Values from experiment

[measured] BaMoO4 (I41/a): Pressure coefficient dEg/dP of the direct band gap of scheelite BaMoO4 (4.43 eV at ambient pressure), under hydrostatic pressure from 0 to 6.2 GPa; negative means the gap narrows on compression: value = -4.4 meV/GPa
[measured] EuS (Fm-3m, powder, NaCl-type (B1), 300 K): direct optical gap, 0 to 13.5 GPa: value = -89 meV/GPa
[measured] CdIn2S4 (Fd-3m): pressure coefficient of the band gap: value = 70 meV/GPa
[measured] WS2 (P-6m2, film, 1 layer, 295 K): Pressure coefficient dE/dP of the direct A exciton of monolayer WS2 adhering to sapphire, hydrostatic pressure up to about 1.7 GPa; positive means the energy rises under pressure (the stiff substrate sets the in-plane compression): value = 11 meV/GPa
[measured] Bi2Te3 (R-3m): Pressure coefficient dEg/dP of the optical band gap (indirect absorption edge) of rhombohedral Bi2Te3, from ambient pressure to 5.5 GPa; negative means the gap narrows under compression (159 meV at ambient pressure). Not corrected for the Burstein-Moss shift: value = -6.4 meV/GPa
[measured] GaN (P63mc, film): Size of the shift of the excitonic photoluminescence lines per GPa of biaxial stress in the (0001) plane (compression raises the energy, tension lowers it); uncertainty 3 meV/GPa: value = 20 meV/GPa
[measured] PbWO4 (I41/a, scheelite, 300 K): dEg/dP of the optical gap in the low-pressure phase: value = -62 meV/GPa
[measured] YVO4 (I41/a): Pressure coefficient dEg/dP of the band gap with all Y replaced by Lu (x = 1, scheelite-type LuVO4), from about 8 to 15 GPa; negative means the gap narrows on compression; unsubstituted scheelite-type YVO4 gives -6.3 meV/GPa in the same study: value = -19.7 meV/GPa